Diiron trioxide is known to have a band gap of 2.2 eV. The conduction band of BaZr0.84Fe0.16O3 lies 3.0 eV above its valence band. The valence and conduction bands of yttrium orthoferrite are separated by 2.6 eV. For GeFe₂O₄, the band gap is around 2.3 eV. Fe₂Ge₂La is a metallic conductor, and has no band gap. YbFe₂Al₁₀ is a metallic conductor, and has no band gap. Iron monogermanide (FeGe) has no band gap: it is a metal. Take the band gap of iron ditelluride to be approximately 0.92 eV. PbFe0.5Nb0.5O3's band gap is 2.67 eV. Another example is Gd₂FeSbO₇, with a band gap of around 2.15 eV.